Some typical values of the band gap are 1.07 eV for SrFBiS2, 5.3 eV for Ba5(BO3)3F, 2.53 eV for GdSF, 3.2 eV for BaCuSF, 5.56 eV for BaZnBO3F and 3.51 eV for Sr3Ti2O5F4.